Some typical values of the band gap are 0 eV for Sm(FeGe)2, 5.27 eV for Ge(SeO3)2, 2.2 eV for CsSmGeSe4, 0.78 eV for Cu2GeSe3, 1.31 eV for Cu2.09Zn1.06Ge0.95Se4, 1.8 eV for CdGeP2, 1.33 eV for GeS0.39Se0.61, 0.25 eV for SrIr4In2Ge4, 4.07 eV for Li2ZnGeS4 and 4.31 eV for Sr2ZnGe2O7.